BaCu₁₃ is a metallic conductor, and has no band gap.

The conduction band of Ba2As2S4.8Se0.2 lies 1.92 eV above its valence band.

BaZr0.96Fe0.04O3's band gap is approximately 3.4 eV.

It takes about 4.2 eV to lift an electron across the band gap of Ba₂ScSbO₆.

What is the band gap of BaSn₅? It has none, as it is a metal.

With a band gap of 2.58 eV, BaCdGeS₄ is a semiconductor.